Experimental results

In the laboratory, Mg0.9Ti1.1N2 (Fm-3m, 75 nm) shows a unit cell of a = 4.27 Å.